Experimental results

| composition | magnetic order, measured |
|---|---|
| F5MnRb2 (P4/mmm, by neutron diffraction, on a powder, at low temperature) | antiferromagnetic |
| EuNbO3 (Imma, of the Eu moments, for Eu) | ferromagnetic |